| Compound | Band gap (eV) |
|---|---|
| Ge0.8Si0.2 | 0.86 |
| Mg2Ge0.6Si0.4 | 0.75 |